ScV0.3P0.7O4 has a 3.94 eV band gap. For CaFeSeO (Pnma), the band gap is 1.83 eV. Ti0.9532V0.0468O2 has a 3.12 eV band gap. With a band gap of around 1.1 eV, lutetium manganite (LuMnO₃) is a semiconductor. Potassium vanadium trioxide is known to have a band gap of about 3.1 eV. E_g(NiMoO₄ (C2/m)) = 2.2 eV. Lutetium orthophosphate (LuPO₄) is an insulator whose band gap is about 8.27 eV. Bismuth iron chromium oxide (Bi₂FeCrO₆) possesses a band gap of approximately 1.5 eV. Sr₂TaInO₆ has a wider band gap (3.84 eV) than InOOH (3.7 eV).